| Compound | Eg (eV) |
|---|---|
| OsP4 | 0.4 |
| NaOsO3 | 0.1 |